Band gap
- Ni(HO)₂: 3.5 eV
- DyNiSb: 0.13 eV
- bismuth nickelate: 1.1 eV
- nickel orthovanadate (Ni₃V₂O₈): 2.29 eV
- nickel: 0 eV
- Ni₂SnU₂: 0 eV